How wide is the bandgap in GaSe0.32Te0.68? It's approximately 1.77 eV. Consider Sb2Se1.5Te1.5, which has a bandgap of 0.09 eV. The bandgap of Sn2P2Se6 is approximately 1.73 eV. How wide is the bandgap in K3Rb3Zn4Sn3Se13? It's about 2.6 eV.